Going from Se0.5Te0.5 to Li2BaGeSe4, the band gap rises from 0.75 eV to 2.4 eV.

The conduction band of Cu2CdGeS1.6Se2.4 lies approximately 1.61 eV above its valence band.

For K2FeGe3Se8, E_g = 1.95 eV.